SrHfO₃ has a band gap of about 6.1 eV. Pr₂TeO₆ possesses a band gap of approximately 3.7 eV. The band gap is 3.25 eV in Bi₁₂GeO₂₀, against 1.1 eV in LaVO₃. UO₃ is a semiconductor. Its band gap is around 2.3 eV. Ag₂ZrF₂(SeO₃)₂ has a 3.12 eV band gap. For BeO, the band gap is 10.6 eV. The accepted value for the band gap of Sm₄Se₃O₄ is 1.9 eV. With a band gap of 3.32 eV, Ti0.99Sn0.01O2 is a wide-gap material. Consider SrO, which has a band gap of 5.8 eV.